Ni (Fm-3m) by measurement -> unit cell a = 3.52 Å, 10.9 Å³ per atom